For Nb₃Si, the bandgap is zero. Nb₅Ga₃ is a metal (E_g = 0 eV). For Nb₂Sn₂O₇, E_g = 2.3 eV. What is the bandgap of Nb₂N? It has none, as it is a metal.